What is the bandgap of AlNb₂? It has none, as it is a metal.

SrCo₂Al₉ is a metal, with no bandgap.

The bandgap of Ti₃AlC₂ is 0 eV, as it is metallic.

Ta₂Al is a metal, with no bandgap.